| Material | Eg (eV) |
|---|---|
| barium silicide | 1.3 |
| Ba3(VO4)2 | 3.8 |